The accepted value for the band gap of Na6ZnSe4 is around 3.0 eV. The conduction band of ZnSiP2 lies about 2.1 eV above its valence band.